In3Sn is metallic, so its gap is 0 eV. Consider In3GaAs4, which has a gap of around 0.57 eV. Bi2InNbO7 exhibits a gap of approximately 2.7 eV. Copper indium selenide (CuInSe2) has a 1.02 eV gap.